Band gap
- KZn2BO3Cl2: 6.39 eV
- B12Y: 0 eV